Bandgap
- Ti0.9688V0.0312O2: 3.22 eV
- V₂O₅: 2.24 eV
- GeV₄S₈ (F-43m): 0.3 eV
- LiVO₃: 3.1 eV
- VBe₁₂: 0 eV
- Lu0.5Tm0.5VO4: 3.66 eV
- Ti0.875V0.125O2: 2.59 eV
- V₆C₅: 0 eV
- Ba₃(VO₄)₂: 3.8 eV
- Bi0.5Y0.5VO4: 2.7 eV